formula	unit cell (experimental)
Nb2O5 (Pbam)	a = 6.17 Å, b = 29.18 Å, c = 3.93 Å
DyClO (P4/nmm, powder)	a = 3.9 Å, c = 6.61 Å
YNiC2 (Amm2, powder, orthorhombic CeNiC2-type, Amm2 setting)	a = 3.57 Å, b = 4.51 Å, c = 6.04 Å
Ba0.4Sr1.6SnO4 (I4/mmm, 295 K)	a = 4.07 Å, c = 12.77 Å
RbClO3 (R3m, powder, 298 K)	a = 6.09 Å, c = 8.17 Å
Fe2SiO4 (Pnma, powder, 300 K)	a = 10.48 Å
Ge2N2O (Cmc21)	a = 9.31 Å, b = 5.75 Å, c = 5.11 Å
NdCu3Ru4O12 (Im-3)	a = 7.46 Å, 10.4 Å³ per atom
ZnCrFeO4 (Fd-3m, 295 K)	a = 8.39 Å
RhSb3 (Im-3, powder, unfilled skutterudite)	a = 9.23 Å
Ga2O3 (C2/m, beta (monoclinic))	a = 12.21 Å, b = 3.04 Å, c = 5.8 Å
SmTiO3 (Pnma, 290 K)	a = 5.67 Å, b = 7.73 Å, c = 5.46 Å
KZr6I14 (Cmce)	a = 15.93 Å, b = 14.38 Å, c = 12.95 Å, 35.3 Å³ per atom
C18H18N8Pd (P-1, 293 K)	9.7 Å³ per atom
Nb2In0.8Sn0.2C (P63/mmc, 293 K)	a = 3.18 Å, c = 14.3 Å
Ho3NiGe2 (Pnma, polycrystal, 298 K)	a = 11.3 Å, b = 4.15 Å, c = 11.15 Å
SnF2 (P212121, powder)	a = 4.99 Å, b = 5.14 Å, c = 8.48 Å
YbHg (Pm-3m)	a = 3.73 Å, 26.1 Å³ per atom
Ce0.45Ho0.55 (R-3m, 9-layer polytype)	a = 3.64 Å, c = 26.23 Å
Ti3Al0.43Sn0.57C2 (P63/mmc)	a = 3.11 Å, c = 18.62 Å
Na3Ca2TaO6 (Fddd, 298 K)	a = 6.59 Å, b = 9.49 Å, c = 19.64 Å, 12.8 Å³ per atom
Cs3Bi2Br9 (C2/c)	a = 13.68 Å, b = 7.86 Å, c = 19.63 Å
Ni1.6Rh0.4P (P-62m)	a = 5.94 Å, c = 3.43 Å
NiPt (Fm-3m)	a = 3.75 Å
Ga5Ir3 (P-4n2)	a = 5.82 Å, c = 14.2 Å, 15.0 Å³ per atom
Ho2Be2SiO7 (P-421m, powder, 295 K)	c = 4.76 Å
Ag2Te9Pd14 (I4/m)	a = 8.96 Å, c = 11.82 Å, 19.0 Å³ per atom
YbSn3 (Pm-3m)	a = 4.86 Å, 28.7 Å³ per atom
CuSbMo2O8 (C2/c)	12.2 Å³ per atom
Y2Be2GeO7 (P-421m)	a = 7.4 Å, c = 4.8 Å, 10.9 Å³ per atom
MnAgO4 (P21/c)	13.9 Å³ per atom
MnPSe3 (R-3)	a = 6.38 Å